Going from HgO to CaTiO₃, the forbidden gap rises from 2.2 eV to 3.5 eV.

Ba₈Al₂IrO₁₄ and SrNb₂O₆ have forbidden gaps of 0.7 and 4.18 eV, respectively.

The accepted value for the forbidden gap of Dy₂O₃ is around 5.0 eV.

Take the forbidden gap of Zn0.76Ga0.24N0.24O0.76 to be about 2.83 eV.

Na₂Ta₄O₁₁ is a wide-gap material whose forbidden gap is around 4.3 eV.

For Sr₂InSbO₆, the forbidden gap is 4.2 eV.

How wide is the forbidden gap in VMoO₅? It's 1.6 eV.

The accepted value for the forbidden gap of CaGdAlO₄ is 4.5 eV.